What is the band gap of dicalcium silicide? It is approximately 0.9 eV. Calcium dichloride is known to have a band gap of about 10.5 eV. What is the band gap of Ca0.95Mn0.05MoO4? It is around 3.76 eV. Ca5MnPb3 has no band gap: it is a metal.